It takes about 2.21 eV to lift an electron across the energy gap of Ba2Cd2Cu2S5.

What is the energy gap of Ag3CuS2? It is 1.05 eV.

Cu3TaS4 (Eg = 2.75 eV) is a semiconductor.

CuRh2Se4 has no energy gap: it is a metal.

The conduction band of BiCuSO lies 1.07 eV above its valence band.

The energy gap of Rb3Cu8Se6 is 0 eV, as it is metallic.

The energy gap of ScCu is 0 eV, as it is metallic.

The energy gap of CsCu5Se3 is 1.4 eV.

Cu3NaSn2O6 is known to have an energy gap of around 2.2 eV.

The energy gap of Cu2Sb is 0 eV, as it is metallic.